## SrAu2 (Imma)
Experimental results
unit cell: a = 4.7 Å, b = 7.49 Å, c = 8.23 Å, 24.2 Å³ per atom